Nb2PdS5 is a metal (E_g = 0 eV). Take the bandgap of LaNbO4 to be approximately 4.35 eV. FeNb4Se8 is metallic, so its bandgap is 0 eV. Nb3Te4 is metallic, so its bandgap is 0 eV.